Table 1. Bandgap of some solids
Material	Eg (eV)
CsCu₅Se₃	1.4
Cu2GeS2.4Se0.6	1.57
CuPbAsS₃	1.33
CuInSnSe₄	0.71
CuGaS₂	2.43
C₂₂H₁₈NPCuI	2.3
CuAlTe₂	2.06
KCuLa₂S₆	2.4
Ba₂SrSc₂Cu₂S₂O₅	3.12
Sr₂GaO₃CuSe	1.86